Table 2. Band gap of some solids
Material	$E_g$ (eV)
AgScO₂	3.8
Ag₂SrSiS₄	2.08
Ag₃AuTe₂	0.58
Ag₂HgSnS₄	1.38
AgYSiS₄	3.18
AgAlSnSe₄	1.85